Values from experiment

- ZnO (Fm-3m, 295 K): Pressure at which wurtzite Zn0.854Cu0.146O (14.6% of the Zn replaced by Cu) starts to turn into the cubic rock-salt phase on compression at room temperature (an onset on loading, not an equilibrium pressure): value (experimental) 10.2 GPa